The conduction band of Li2HfTeO6 lies about 3.98 eV above its valence band.

Ag2GeTe3 has a wider band gap (0.25 eV) than Cd0.2945Hg0.7055Te (0.22 eV).

It takes 4.48 eV to lift an electron across the band gap of BaZn(TeO3)Cl2.

Another example is dithallium tritelluride, with a band gap of 0.7 eV.

Another example is Cu0.75Ag0.2InTe2, with a band gap of approximately 0.93 eV.

Eg(Bi2Te1.6S1.4) = 0.2 eV.

K2Cd3Te4 is a semiconductor whose band gap is 2.26 eV.

PbBi2Te4 is a narrow-gap material whose band gap is 0.2 eV.

Tl2Hg3Te4 is characterized by a band gap of 0.9 eV.